Some typical values of the band gap are 1.2 eV for CsHfCuSe₃, 4.1 eV for CsPb2Cl3.57Br1.43, 2.26 eV for CsSnCl1.5Br1.5, 2.55 eV for CsAgPSe₃, 2.0 eV for CsEuAsS₃, 3.33 eV for CsBa₂GeS₄Cl, 2.91 eV for CsEuCl₃, 5.95 eV for Cs2NaLa0.995Ce0.005Br6, 6.46 eV for Cs2NaLu0.995Ce0.005Br6 and 6.2 eV for CsI.